The valence and conduction bands of Cs3Sb1.48Bi0.52Cl9 are separated by about 2.83 eV. CsDyZnS3 is a wide-gap material. Its bandgap is approximately 3.84 eV. CsCdCeSe3's bandgap is 2.4 eV. Cs3Sb2Cl9 has a bandgap of about 3.0 eV.